For K₂PtI₆, the band gap is around 1.36 eV. The band gap of K is 0 eV, as it is metallic. K(NiSe)₂ is a metal (Eg = 0 eV). KHg₂ has no band gap: it is a metal. What is the band gap of Li₂IrO₃? It is around 0.34 eV. Ir₃Lu has a band gap of 0 eV. It is a metal.